Table 4. Forbidden gap of some solids
Material	E_g (eV)
Ba2Mg(BO2)6	6.97
Sr2Mg(BO3)2	7.21